K6Sb12O18(SbS3)2's gap is approximately 2.25 eV.

Chromium diantimonide is a narrow-gap material with a gap of 0.16 eV.

With a gap of around 0.82 eV, NaSb is a semiconductor.

EuPd2Sb2 is metallic, so its gap is 0 eV.

The gap in Cs3Bi0.8Sb1.2Br9 amounts to around 2.45 eV.

The conduction band of CdGa4Sb4Te lies around 0.8 eV above its valence band.